BMo₂ is a metal, with no bandgap. It takes about 10.1 eV to lift an electron across the bandgap of Li₂B₄O₇. The bandgap of Re₇B₃ is 0 eV, as it is metallic. For B₂LuOs, the bandgap is zero.